composition	unit cell (measured)
Zr3Pd4P3 (Pnma)	a = 16.39 Å
PH15C6 (P21/c, 102 K)	8.9 Å³ per atom